| Crystal | Band gap (eV) |
|---|---|
| SrPtAs | 0 |
| CePtSi2 | 0 |
| Ba2Pt9B6 | 0 |
| Pt0.5Ni0.5 | 0 |
| PtAs2 | 0.5 |
| BaPt4Ge12 | 0 |